| Compound | Bandgap (eV) |
|---|---|
| CuWO4 | 2.3 |
| SrNdCuS3 | 1.94 |
| Cs5Cu3Cl6I2 | 3.74 |
| CuBaSiTe3 | 1.65 |